What is the band gap of germanium diiodide? It is approximately 2.59 eV.

Antimony sulphoiodide (SbSI) is a semiconductor. Its band gap is 1.84 eV.